CePt3B is a metal, with no energy gap.

CeRuSi3 is metallic, so its energy gap is 0 eV.